Gap
- Cs2SnCl2.97Br3.03: 3.59 eV
- SnCl2: 3.9 eV
- RbPb2Cl5: 4.83 eV
- Rb2CuCl2Br2: 1.88 eV
- Cs2LiYCl6: 7.5 eV
- Y2Cl3: 1.14 eV
- Ba3FeS4Cl: 1.65 eV
- SrCl2: 7.5 eV
- Nb3Se5Cl7: 1.49 eV
- Cs3Bi2Cl9: 3.28 eV